Table 1. Band-gap energy of some solids
Material	Eg (eV)
BeGeN₂	4.9
Ge(BiTe₂)₂	0.2
Ag₂SrGeS₄	1.73
Ba₃GeS₅	3.0